Table 4. Band gap of some solids
Material	E_g (eV)
Th₃As₄	0.43
CsLa₂Ti₂NbO₁₀	3.85
K₂TiCu₂S₄	2.04
Gd₄Ti(SeO)₄	0.38
titanium trisulphide	1.07
LiCu₃TiSe₄	1.86
titanium trialuminide (TiAl₃)	0
Li₂TiTeO₆	3.67
titanium nitride (TiN)	0
Cs₂TiBr₂I₄	1.04